What is the energy gap of BaTi(PO4)2? It is approximately 3.8 eV. What is the energy gap of EuNi2P2? It has none, as it is a metal. Going from copper selenophosphate to Cd2P3Cl, the energy gap rises from 1.35 eV to 1.87 eV.